Reported measurements

formula	static permittivity (experimental)
ZrO2 (P42/nmc, film, 10 nm, tetragonal (antiferroelectric), 300 K)	39
SiC (P63mc, 4-layer polytype, in the basal plane)	9.77
LaGdO3 (C2/m, ceramic, B-type monoclinic, 300 K)	21.5
TeO2 (P41212, alpha-TeO2 (paratellurite), along c)	24.7
Zn4B6O13 (I-43m, on a single crystal)	7.24
SmVO4 (I41/amd, polycrystal, 96% dense)	11.7
Ca3NbAl3(SiO7)2 (P321, in the basal plane)	13.28
Ba3V2O8 (R-3m, polycrystal)	11.3
Se (P21/c, (101) face)	8.73
Ba3Ta2MgO9 (P-3m1, polycrystal)	25
LiNbO3 (R3c, along c, 296 K)	26.5
Y2SiO5 (C2/c, monoclinic, along b, 6 K)	10.21